Measured properties

## Ni (Fm-3m): Initial decrease in the total ferromagnetic moment of fcc Ni per dissolved carbon atom, in the dilute limit; positive means the moment falls. Dissolved carbon is interstitial, not on Ni sites
Experimental results
value: 3 muB per C atom